Some typical values of the energy gap are 2.72 eV for Cs₂Ag₂SnS₄, 1.95 eV for SnS1.76Se0.24, 0.38 eV for Ge0.825Sn0.175, 0 eV for NbSn₂, 0.65 eV for KSnAs, 2.3 eV for Nb₂SnO₆, 1.1 eV for Sn₂S₃, 2.29 eV for Na₂Ga₂SnS₆, 0 eV for PdSn₂ and 2.0 eV for Ag₂MnSnS₄.